Some typical values of the band-gap energy are 0 eV for Rb0.25WO3, 1.7 eV for SnWO4 (α), 1.2 eV for LaWN3 and 3.75 eV for Ba2La2Zn(WO6)2.